Task: give the experimental result for NdMnSi2 (Cmcm, for Mn).
Answer: ordered moment 2.25 μB